CoNi2S4
Band gap: 0 eV

NiF2
Band gap: 9.0 eV

YbNiSn
Band gap: 0 eV

ErNi0.96Sb
Band gap: 0.1 eV

NiCr2O4
Band gap: 1.8 eV

Ni3Al
Band gap: 0 eV

BiNiO3
Band gap: 1.1 eV

Ni3Se4
Band gap: 0 eV

Sr2NiWO6
Band gap: 3.17 eV

U3Bi4Ni3
Band gap: 0.1 eV